In the laboratory, Bi2S3 (Pnma, polycrystal, 2.5e+19 carriers per cm³, Hall, 295 K) shows an electron mobility of 60 cm²/(V s).
According to lab measurements, CdO (Fm-3m, film, 100 nm, 2.3e+20 carriers per cm³, Hall, 295 K) has an electron mobility of 45 cm²/(V s).
According to lab measurements, Zn(SbO3)2 (P42/mnm, 5.3e+17 carriers per cm³, Hall, 295 K) has an electron mobility of 35 cm²/(V s).
In the laboratory, CdIn2S4 (Fd-3m, film, 9e+16 carriers per cm³, Hall, 293 K) shows an electron mobility of 219 cm²/(V s).